GeO2 (rutile) has a bandgap of about 4.68 eV.

Bi2O3 (α)'s bandgap is about 2.85 eV.

Eg(Tb4O4Se3) = 1.38 eV.

Another example is GdV2BiO8, with a bandgap of 2.6 eV.